The energy gap is 0 eV for KCu4Se3, 2.4 eV for KAgTeS3, 10.86 eV for KCaF3, 1.36 eV for K2PtI6, 3.09 eV for K2BaSnS4, 0.2 eV for KHgSb, 2.04 eV for KBiO3, 1.1 eV for K3Sb (α), 7.0 eV for KH2PO4 and 2.55 eV for K2PdC2.